For Cu1.96Zn0.99Ge0.28Si0.74Se4, the bandgap is 1.86 eV.

CuInSnSe4 has a 0.71 eV bandgap.

LaS0.254Se0.746F is a semiconductor with a bandgap of 2.28 eV.

Sr3GeOSe4 has a bandgap of 3.52 eV.